Table 5. Energy gap of some solids
Material	$E_g$ (eV)
Ba₃Fe₂O₅Cu₂S₂	1.03
GdFe₂BiO₆	1.8
YbFe₄P₁₂	0
Sr₂FeGe₂S₆O	2.24
iron diphosphide	0.37
iron(II) sulfide (FeS)	0.1
triiron silicide (Fe₃Si)	0
LaFePO	0
FeNiSb₆	0.16
PtFe	0